Researchers measured Ta4CoSi (P4/mcc, polycrystal, McMillan) and found that its electron–phonon coupling constant is 0.51.

Researchers measured ScGa3 (Pm-3m, McMillan) and found that its electron–phonon coupling constant is 0.45.